Ba0.35Sr0.65Si2 and BaAu₂S₂ have band gaps of 1.15 and 2.49 eV, respectively.